Tl4PbTe3 has a 0.19 eV bandgap. Si2Sb2Te5 is a semiconductor. Its bandgap is 0.62 eV. Te2I is characterized by a bandgap of around 0.69 eV. Zn0.88Mn0.12Te possesses a bandgap of 2.32 eV. How wide is the bandgap in Te3Cl2? It's 1.52 eV. What is the bandgap of ZnIn2Te4? It is 1.4 eV.